The valence and conduction bands of NaSnP are separated by 0.95 eV.

The accepted value for the band gap of Si0.068Ge0.916Sn0.016 is 0.71 eV.

BaGa₂SnSe₆ is a semiconductor. Its band gap is 1.95 eV.

The conduction band of NaSnAs lies 0.65 eV above its valence band.